Table 3. Band gap of some solids
Material	Eg (eV)
CsEuBr3	2.9
CsCdBr3	4.1